Experimental results

- Au (Fm-3m): Approximate effective moment per Mn atom dissolved at a few percent in fcc gold, measured in the paramagnetic state. This is the Curie-Weiss moment g*sqrt(S(S+1)), which is larger than the saturation or ordered moment g*S: value (measured) 5.5 muB per Mn atom